CaCsFe4As4 is a metallic conductor, and has no energy gap. Take the energy gap of KTiAsO5 to be 3.29 eV.